Lu0.5Nd0.5VO4
Band gap: 3.65 eV

Ir3Lu
Band gap: 0 eV

Lu2Fe3Si5
Band gap: 0 eV

LuRh2
Band gap: 0 eV

LuCoC2
Band gap: 0 eV

Lu2Si2O7
Band gap: 7.15 eV

LuH2
Band gap: 0 eV

LuI3
Band gap: 4.2 eV

LuPd2Si2
Band gap: 0 eV

Lu2SiO5
Band gap: 6.6 eV